With a bandgap of 4.7 eV, SrLiAl₃N₄ is a wide-gap material. With a bandgap of about 3.35 eV, Ba0.4Sr0.6Nb2O6 is a wide-gap material. Sr0.25Pb1.75GeSe4 has a 1.45 eV bandgap. SrTmCuS₃ is a semiconductor whose bandgap is 2.57 eV.